CsAgTeS₃ is known to have a band gap of approximately 2.4 eV.

Take the band gap of Sn1.03Te to be about 0.21 eV.